[measured] Mn3As2H24S8N8 (P-1, 293 K): unit cell = 12.45 Å³ per atom
[measured] C28H42Cu3N8O24 (P-1, 100 K): unit cell = 8.90 Å³ per atom